Values from experiment

- Cr1.88Mn0.12GaC (P63/mmc): unit cell (measured) a = 2.892 Å, c = 12.611 Å